Table 8. Band gap of some solids
Material	E_g (eV)
CsPb2Cl5	4.27
Pb0.8Sn0.2Te	0.2
Pb2V3Se5O18	3.14
YPd2Pb	0
Na8Pb2(Ge2S6)2	2.43
PbTe0.55Se0.35S0.1	0.32